What is the forbidden gap of SrCo2Al9? It has none, as it is a metal.

The forbidden gap in Sr2Ni0.4Zn0.6TeO6 amounts to 3.86 eV.

The conduction band of Pr0.5Sr0.5MnO3 lies 0.3 eV above its valence band.

How wide is the forbidden gap in Li2SrSiS4? It's about 3.94 eV.

Sr3Sc2Cu2S2O5 is a wide-gap material whose forbidden gap is 3.14 eV.

SrNb2O6 exhibits a forbidden gap of about 4.18 eV.